VSi2 has no band gap: it is a metal. ScV0.2P0.8O4 has a wider band gap (4.18 eV) than NdVO4 (zircon) (3.72 eV). ZnV2O6 is characterized by a band gap of approximately 2.09 eV. Zn3V2TeO10 possesses a band gap of around 2.96 eV. HfV2Ga4 is a metallic conductor, and has no band gap.